The accepted value for the bandgap of AgGaO2 (β) is around 2.18 eV. Take the bandgap of Ga0.90In0.10Se to be approximately 1.92 eV. Ge0.969Ga0.026Mo0.005O2 is characterized by a bandgap of about 4.6 eV. URhGa is metallic, so its bandgap is 0 eV.